{"formula": "MnGaCo2 (Fm-3m, film, 40 nm, 300 K): Strain-induced uniaxial magnetic anisotropy constant along the film normal [001] under biaxial (not uniaxial) tensile strain in the (001) plane, with a = 5.792 A and c = 5.743 A (unstrained 5.77 A), shape anisotropy excluded; negative favours in-plane magnetisation. 40 nm film at 300 K", "source": "experimental", "value [kJ/m3]": -75}